Measured properties

CdS (P63mc, film, 973 K): Solubility limit of Te on the S sites of CdS at 700 C, as the Te fraction x in CdS1-xTex at the S-rich edge of the CdS-CdTe miscibility gap | experimental | value 0.12 Te fraction of anion sites